Table 5. Band gap of some solids
Material	$E_g$ (eV)
Er(FeGe)2	0
Er3GaS6	3.08
ErMo6Se8	0
CdEr2S4	1.8